GeS0.79Se0.21 ($E_g$ = 1.49 eV) is a semiconductor. CsPbPSe4 exhibits a band gap of about 2.08 eV. Nb3Se4 is a metallic conductor, and has no band gap. With a band gap of 0.82 eV, TlSbSe2 is a semiconductor.